RbSnAsS5
Bandgap: 2.07 eV

Pd3Sn2
Bandgap: 0 eV

USn3
Bandgap: 0 eV

SnSe0.87S0.1I0.03
Bandgap: 0.93 eV